The bandgap in SrCuO2 amounts to 1.42 eV.

Sr2InO3CuSe is a semiconductor with a bandgap of approximately 1.88 eV.

It takes 1.17 eV to lift an electron across the bandgap of Ba0.42Sr0.58Si2.

Sr2MoO4 has no bandgap: it is a metal.

The conduction band of Sr2V2Se3O13 lies approximately 2.96 eV above its valence band.

What is the bandgap of Sr0.95Ti0.995Cu0.005O3? It is about 3.3 eV.

Sr2Co(BO3)2 possesses a bandgap of approximately 3.5 eV.

SrTb2S4 is a semiconductor. Its bandgap is 2.88 eV.

Sr2CaTeO6 has a wider bandgap (3.75 eV) than SrGa2Te4 (0.93 eV).